Table 6. Energy gap of some solids
Material	E_g (eV)
PbS₃Ta	0
Cs₂Hg₆S₇	1.63
CdS (wurtzite)	2.42
Zn₄In₂S₇	2.79
manganese disulphide	2.0
ytterbium(II) sulfide (YbS)	1.0